| Material | Forbidden gap (eV) |
|---|---|
| Cu0.55Ag0.4InTe2 | 0.89 |
| In3As2P | 0.7 |
| Zn4In2S7 | 2.79 |
| Ir3Si5 | 1.2 |
| ZrIrSb | 1.9 |
| Nb0.6Ir0.4 | 0 |
| NpIr2 | 0 |
| Ir2Lu | 0 |
| IrSn2 | 0 |
| Ce2IrIn8 | 0 |